| Compound | Forbidden gap (eV) |
|---|---|
| MgB7 | 1.9 |
| Sr2MgWO6 | 3.6 |